Laboratory data

## Y(VSn)6 (P6/mmm): Coefficient A of the T^2 term in the in-plane resistivity (below about 125 K) of YV6Sn6 with 1.4 of the 6 Sn atoms per formula replaced by Sb; Sb lowers it from 0.00285 uOhm cm/K^2 in the undoped crystal
Measured results
value: 0.000964 uOhm cm/K^2